Table 4. Band-gap energy of some solids
Material	E_g (eV)
Cu2Tl2SnS4	1.4
Ba2SnS5	2.38
Rb2SnCl6	4.42
Tl0.9In0.9Sn0.1Se2	1.66
Sr3Ir4Sn13	0
SnS2	2.2
UPd2Sn	0
Cu2ZnSn0.5Ge0.5S4	1.94
SnO2	3.6
Li2NiSn3S8	1.35